Some typical values of the band gap are 2.59 eV for Bi4MoWO12, 1.23 eV for TlBiP2Se6, 0.4 eV for thallium bismuth disulfide and 1.79 eV for bismuth oxide iodide (BiOI).